Experimental results

HfGeS (P4/nmm) by measurement -> unit cell a = 3.61 Å, c = 7.94 Å, 17.25 Å³ per atom
SnF2 (C2/c) by measurement -> unit cell 17.76 Å³ per atom
C5H5NIBr (P21/c, 298 K) by measurement -> unit cell 14.97 Å³ per atom
H4C6Br2NCl (P21/c, 296 K) by measurement -> unit cell 14.33 Å³ per atom
La0.33Y0.67H3 (Fm-3m) by measurement -> unit cell a = 5.441 Å
C3H3Cl (P-1, 118 K) by measurement -> unit cell 11.01 Å³ per atom
GdVO4 (I41/amd) by measurement -> unit cell a = 7.19 Å, c = 6.33 Å, 13.63 Å³ per atom
GdSb (Fm-3m) by measurement -> unit cell a = 6.22 Å
CsNbWO6 (Fd-3m) by measurement -> unit cell a = 10.384 Å
Cs2SnI6 (Fm-3m, powder, 10 K) by measurement -> unit cell a = 11.534 Å
Ba0.85Sr0.15MnO3 (R-3m, 9-layer polytype) by measurement -> unit cell a = 5.636 Å, c = 20.887 Å
UAl3C3 (P63mc, hexagonal ScAl3C3 type) by measurement -> unit cell a = 3.389 Å, c = 17.394 Å
TbAsO4 (I41/amd) by measurement -> unit cell a = 7.09 Å, c = 6.32 Å, 13.24 Å³ per atom
C8H16BrCuS4 (I4, 150 K) by measurement -> unit cell a = 8.733 Å, c = 8.251 Å, 10.49 Å³ per atom
Ba2CaIrO6 (Fm-3m, 298 K) by measurement -> unit cell a = 8.364 Å, 14.63 Å³ per atom
Fe0.7Ni0.3 (Im-3m) by measurement -> unit cell a = 2.858 Å
VCdH16N5O6 (P-1, 120 K) by measurement -> unit cell 9.09 Å³ per atom
InTeO3F (P21/c, 293 K) by measurement -> unit cell 14.35 Å³ per atom
NdMnAsO (P4/nmm) by measurement -> unit cell a = 4.049 Å, c = 8.893 Å
Pr2Fe2O3Se2 (I4/mmm) by measurement -> unit cell a = 4.045 Å
Ti0.9001Al0.0999 (P63/mmc) by measurement -> unit cell a = 2.928 Å, c = 4.673 Å
Li0.9226Mg0.0387NbO3 (R3c, doped, ferroelectric R3c) by measurement -> unit cell a = 5.147 Å, c = 13.858 Å
SnBr2 (Pnma, powder) by measurement -> unit cell a = 8.394 Å, b = 4.237 Å, c = 10.525 Å
YSi2Ir2 (P4/nmm, 293 K) by measurement -> unit cell a = 4.072 Å, c = 9.72 Å, 16.12 Å³ per atom